LaGaS2O
Band gap: 3.0 eV

zinc selenogallate
Band gap: 2.2 eV

GaAs0.5Sb0.5
Band gap: 0.81 eV

In1.6Ga0.4HgSe4
Band gap: 1.69 eV